The forbidden gap of hafnium triselenide (HfSe3) (1.02 eV) is narrower than that of Hf3SeS5 (1.73 eV).

The forbidden gap of Hf2Ge is 0 eV, as it is metallic.

HfV2Ga4 has a forbidden gap of 0 eV. It is a metal.